Measured properties

formula	formation enthalpy (lab-measured) [kJ/mol]
HfAl1.2Zn1.8 (Pm-3m, 300 K)	-166.8
Cu2Cl2O (Fddd, 298 K)	-384.6